| formula | unit cell, experimental |
|---|---|
| BaVCdP2O9 (Pbca) | a = 8.838 Å, b = 8.915 Å, c = 19.374 Å, 13.63 Å³ per atom |